The valence and conduction bands of Ca2Sb2O7 are separated by 4.02 eV.

ScC is a metallic conductor, and has no forbidden gap.

For C8H6Cl2N2, the forbidden gap is 3.8 eV.

FeC2(SN)2 is a wide-gap material. Its forbidden gap is 3.2 eV.

The forbidden gap of YbNi2B2C is 0 eV, as it is metallic.

Another example is KCdCO3F, with a forbidden gap of 5.11 eV.